ZnP2 (P43212, by ultrasound, on a single crystal) was studied experimentally, and its elastic constant C66 equals 52.1 GPa.